Ba₃GeS₅
Bandgap: 3.0 eV

Sc₂S₃
Bandgap: 2.8 eV

CaFeOS
Bandgap: 1.43 eV

Lu₂S₃
Bandgap: 3.18 eV